UAs2
Forbidden gap: 0 eV

RhAs2
Forbidden gap: 1.15 eV

GeAs
Forbidden gap: 0.8 eV

Fe2As
Forbidden gap: 0 eV

Rb2Cr3As3
Forbidden gap: 0 eV

In3As1.989P1.011
Forbidden gap: 0.7 eV